Band-gap energy
- ZnCr2Se4: 1.28 eV
- Se (hexagonal): 1.8 eV
- Pb0.97Sn0.03Se: 0.24 eV
- Cd2P2Se6: 2.28 eV
- Zn0.33Cd0.67Se: 1.99 eV
- PbTe0.6Se0.35S0.05: 0.31 eV
- BaTiSe3: 0.2 eV
- SrCdSnSe4: 1.54 eV
- Pr4Se3O4: 1.87 eV
- NaZrCuSe3: 1.0 eV